The valence and conduction bands of YMn2O5 are separated by 1.21 eV. Calcium pyroniobate has a wider band gap (4.3 eV) than barium tetratitanate (3.7 eV). Gd3WO6Cl3 possesses a band gap of 3.65 eV. Take the band gap of bismuth iron chromium oxide to be around 1.5 eV. The conduction band of C4H8N2O3 lies around 4.95 eV above its valence band. Pb2Ge(SeO3)4 is characterized by a band gap of around 4.1 eV. Eg(cadmium titanate (CdTiO3)) = 2.8 eV. What is the band gap of yttrium orthotantalate? It is about 5.1 eV. The accepted value for the band gap of holmium oxide (Ho2O3) is 5.3 eV.